RbOs₂O₆
Band gap: 0 eV

Mn₄Ta₂O₉
Band gap: 3.5 eV

BiGdO₃
Band gap: 2.25 eV

Ag₂ZrF₂(SeO₃)₂
Band gap: 3.12 eV

cerium niobate
Band gap: 3.25 eV

Ba3In2O5Cu2S0.5Se1.5
Band gap: 1.44 eV